[experimental] PbSe (Fm-3m, 298 K): Hydrostatic pressure coefficient dEg/dP of the direct band gap at L of rock-salt PbSe at 298 K (negative: the gap narrows under compression): value = -8.6 1e-6 eV/bar
[experimental] Mg2Sn (Fm-3m): Pressure derivative (dEg/dP at constant temperature) of the band gap of Mg2Sn, from the pressure dependence of the electrical conductivity; positive means the gap widens under pressure: value = 3 1e-6 eV/bar